MnF2 ($E_g$ = 9.0 eV) is an insulator. BaMn2As2 is a semiconductor with a band gap of 0.86 eV. Take the band gap of LaMnO3 to be about 1.1 eV. The band gap in MnCN2 amounts to about 3.4 eV.